V3N is a metal (Eg = 0 eV).

The valence and conduction bands of V3O5 are separated by about 0.62 eV.

Ti0.9688V0.0312O2 is a wide-gap material with a gap of 3.22 eV.

The gap in ScV0.1P0.9O4 amounts to around 4.24 eV.

Going from CeV2BiO8 to Ni3V2O8, the gap rises from 1.69 eV to 2.29 eV.

The valence and conduction bands of Ca3V2O8 are separated by about 3.55 eV.

How wide is the gap in Cs2NaVCl6? It's 2.64 eV.

Take the gap of V2O5 to be 2.24 eV.

CeVO4 is characterized by a gap of 1.8 eV.